compound, source, value [A3]
"YVO4 (I41/amd, powder, 295 K): Ambient-pressure unit-cell volume (four formula units) of YVO4 after the change to scheelite (I41/a), against 319.15 A3 for the zircon type (I41/amd)", experimental, 284.48